Reported measurements

| composition | unit cell, experimental |
|---|---|
| TaCoB2 (Pnma) | b = 3.115 Å |
| Pr2CBr (P63/mmc, 293 K) | a = 3.807 Å, c = 14.779 Å |